The conduction band of KTiAsO5 lies about 3.29 eV above its valence band.

For BaSr2Sc2Cu2S2O5, the band gap is 3.21 eV.

For La3NbO7, the band gap is 3.9 eV.

What is the band gap of Y2SiO5? It is 6.69 eV.

Another example is BaAlBO3F2, with a band gap of about 7.52 eV.

The band gap of Zn4B6O12Se (4.42 eV) is narrower than that of Nd2Hf2O7 (5.0 eV).

Lu0.5Yb0.5VO4 has a 3.66 eV band gap.

The band gap of CdO (0.84 eV) is narrower than that of Pb2Se2O7 (3.49 eV).